YPdBi
Forbidden gap: 0.1 eV

Yb
Forbidden gap: 0 eV